compound, source, unit cell
FeSb2O4 (P42/mbc), experimental, "a = 8.612 Å, c = 5.917 Å"
Na2USiO6 (I41/acd), experimental, "a = 12.718 Å, c = 13.376 Å, 13.52 Å³ per atom"
Na2ZnSiO4 (Pc), experimental, b = 5.44 Å
Re3Se7Cl7 (Pbcm), experimental, "a = 11.897 Å, b = 14.168 Å, c = 10.147 Å, 25.15 Å³ per atom"
"Sc6FeTe2 (P-62m, polycrystal, 1.5 K)", experimental, "a = 7.665 Å, c = 3.823 Å"
"Na2Sm2Ti3O10 (I4/mmm, powder)", experimental, "a = 3.803 Å, c = 28.234 Å"
YbCuAs2 (P4/nmm), experimental, c = 9.743 Å
"MoTe2 (P21/m, monolayer, 1T' monolayer)", experimental, "a = 6.3 Å, b = 3.4 Å"
LaSi2Ir2 (I4/mmm), experimental, "a = 4.094 Å, c = 10.248 Å, 17.18 Å³ per atom"
"C6H5ClN2O2 (Pc, 293 K)", experimental, "a = 11.272 Å, b = 3.802 Å, c = 17.016 Å"
NaBa4(BN2)3 (Im-3m), experimental, a = 7.917 Å
"Sr2Co0.75Fe0.25Te0.90O6 (C2/m, 295 K)", experimental, b = 5.607 Å
Ba3Sb2O6 (P-1), experimental, 20.26 Å³ per atom
YbRh2Si2 (I4/mmm), experimental, "a = 4.007 Å, c = 9.862 Å"
"SnI2O6F2 (P21, 293 K)", experimental, 14.82 Å³ per atom
"PdSe (P42/mbc, 153 K)", experimental, "a = 11.565 Å, c = 6.998 Å, 19.50 Å³ per atom"
HoTe (Fm-3m), experimental, "a = 6.09 Å, 28.23 Å³ per atom"
MoNCl3 (P-1), experimental, 24.49 Å³ per atom
Zr2Fe0.9Cu0.1 (I4/mcm), experimental, "a = 6.407 Å, c = 5.558 Å"
"C5H9O2 (P-1, 90 K)", experimental, 8.49 Å³ per atom
"Ba0.8Eu0.2TiO3 (Pm-3m, 90% dense, 295 K)", experimental, a = 3.986 Å
"Al2Cu0.2Zn0.8O4 (Fd-3m, nanostructure)", experimental, a = 8.057 Å
Ag3Sn (Pmmn), experimental, "a = 4.78 Å, b = 5.968 Å, c = 5.184 Å, 18.49 Å³ per atom"
Zr (P63/mmc), experimental, c = 5.157 Å